Another example is CsYSiS₄, with a band gap of approximately 3.8 eV.

The band gap of BaYSi₄N₇ is 4.9 eV.

VSi₂ has a band gap of 0 eV. It is a metal.

Consider Ag₂CdSiS₄, which has a band gap of 2.56 eV.